CsGeB₃O₇ is an insulator whose band gap is approximately 5.76 eV. What is the band gap of MnB₂? It has none, as it is a metal. B₆P is known to have a band gap of approximately 3.3 eV. The band gap in BiB₂O₄(OH) amounts to around 4.28 eV. LaRh₃B is a metal, with no band gap. What is the band gap of BP? It is 2.0 eV.